The band gap of InAs0.66P0.34 is around 0.7 eV.

Trithorium tetraphosphide's band gap is 0.43 eV.

The band gap in Al0.25Ga0.25In0.5P amounts to 2.25 eV.

Consider P (black), which has a band gap of 0.3 eV.